Ce3Br(SiS4)2 ($E_g$ = 2.82 eV) is a semiconductor.

Ce has a band gap of 0 eV. It is a metal.

CeSbSe2O exhibits a band gap of about 0.6 eV.

CeMg2 is a metallic conductor, and has no band gap.

Take the band gap of CeYbS3 to be 1.3 eV.

Another example is CeFe4P12, with a band gap of about 0.13 eV.

CeRh3B2 is a metal, with no band gap.

What is the band gap of CePdIn? It has none, as it is a metal.

CeNi2Sn2 has no band gap: it is a metal.

For CeRu2Ge2, the band gap is zero.